Experiments find that V2CuH8C2N2O6 (P21/c, 296 K) has a unit cell of 9.81 Å³ per atom.
Experiments find that TiNi (P21/m) has a unit cell of 13.73 Å³ per atom.
Experiment gives Gd3Te2Li3O12 (Ia-3d, powder, cubic garnet, 300 K) a unit cell of a = 12.394 Å.
Experiment gives CoH20C4N2Cl4O4 (P-1, 100 K) a unit cell of 9.86 Å³ per atom.
Experiments find that NdH24C4I3N8O8 (P2/c, 293 K) has a unit cell of 12.33 Å³ per atom.
Experiments find that Cd0.976Mn0.024GeAs2 (I-42d) has a unit cell of a = 5.944 Å, c = 11.212 Å.
Experiment gives ZrNi3 (P63/mmc) a unit cell of a = 5.327 Å, c = 4.321 Å, 13.27 Å³ per atom.
Experiment gives C4H11NO2 (P21/c, 200 K) a unit cell of a = 6.086 Å.
Experiments find that C16H15Si (P-1, 145 K) has a unit cell of 10.18 Å³ per atom.
Experiment gives C4H3ON2Br (P21/c, 173 K) a unit cell of 11.87 Å³ per atom.
Experiments find that H7C6BrNCl (Pca21, 200 K) has a unit cell of a = 16.155 Å, b = 5.596 Å, c = 8.454 Å, 11.94 Å³ per atom.
Experiment gives C13H8S (P21/c, 296 K) a unit cell of 10.47 Å³ per atom.
Experiment gives V (Im-3m) a unit cell of a = 3.024 Å, 13.82 Å³ per atom.
Experiments find that Cs2ZnN12 (Pca21) has a unit cell of a = 21.88 Å, b = 6.762 Å, c = 7.426 Å, 18.31 Å³ per atom.
Experiment gives SrFe2Se2O (Pmmn, powder, 10 K) a unit cell of b = 9.648 Å.
Experiments find that Co10Ge3O16 (R-3m, 295 K) has a unit cell of a = 5.951 Å, c = 28.875 Å, 10.18 Å³ per atom.